Table 6. Band gap of some solids
Material	$E_g$ (eV)
Ca2InSbO6	4.5
Ca5Bi2(NH)2	0.94
LiCaAlF6	12.65
CaAl2S4	4.63
La2CaB10O19	8.3
Na2Ca2(CO3)3	6.05
Ca2ZnN2	1.6
CaTl3	0
Pb3Ca	0
CaIr2	0